composition, source, static permittivity
"KNbO3 (Amm2, along c)", measured, 45.1
"Ca2MgSi2O7 (P-421m, in the basal plane, 295 K)", measured, 11.7
"Ba5Ta4O15 (P-3m1, powder)", measured, 28
SrSe (Fm-3m), measured, 8.5